Consider Ba2CoO2Ag2Se2, which has a band gap of around 1.49 eV.

Going from SnS0.1Se0.9 to Cs2HgSe2(H2O)2, the band gap rises from 0.86 eV to 2.4 eV.

How wide is the band gap in Hf0.3Ti0.7Se2? It's 0.1 eV.